Laboratory data

## Pt5Se4 (P21/c)
Experimental results
unit cell: a = 6.577 Å, b = 4.61 Å, c = 11.122 Å

## CsIOF4 (Pnma)
Experimental results
unit cell: a = 6.214 Å, b = 6.024 Å, c = 15.488 Å, 20.71 Å³ per atom

## HfHg3Se2Cl6 (P21/c)
Experimental results
unit cell: 27.10 Å³ per atom

## Ti0.928Al1.048W0.024 (P4/mmm, 295 K)
Experimental results
unit cell: c = 4.073 Å

## C16H28N2O2 (P21/c, 150 K)
Experimental results
unit cell: a = 10.423 Å, b = 5.262 Å, c = 15.221 Å

## LiSi2BO6 (P21)
Experimental results
unit cell: 11.12 Å³ per atom

## KPrS2O8 (P-1)
Experimental results
unit cell: 13.17 Å³ per atom

## C10H4Br4N2 (Cc, 110 K)
Experimental results
unit cell: a = 8.111 Å, b = 20.376 Å, c = 8.266 Å

## UCr2Si2 (I4/mmm)
Experimental results
unit cell: a = 3.913 Å, c = 10.507 Å, 16.09 Å³ per atom